Laboratory data

Task: give the experimental result for Fe0.85Ni0.15As (Pnma, load 0.98 N).
Answer: Vickers hardness 9.54 GPa